{"formula": "Mo (Im-3m, 298 K)", "source": "lab-measured", "Grüneisen parameter": 1.55}
{"formula": "Ba(CuSe)2 (Pnma, 295 K)", "source": "lab-measured", "Grüneisen parameter": 2.03}
{"formula": "CrSi2 (P6222, 295 K)", "source": "lab-measured", "Grüneisen parameter": 2}
{"formula": "NaF (Fm-3m, 298 K)", "source": "lab-measured", "Grüneisen parameter": 1.51}
{"formula": "MgO (Fm-3m, 295 K)", "source": "lab-measured", "Grüneisen parameter": 1.52}
{"formula": "MgSiO3 (Pbca, 295 K)", "source": "lab-measured", "Grüneisen parameter": 1.05}